| Crystal | E_g (eV) |
|---|---|
| caesium chloride | 8.3 |
| CsSbS6 | 2.25 |
| cesium cadmium trichloride (CsCdCl3) | 4.75 |
| CsHfCuSe3 | 1.2 |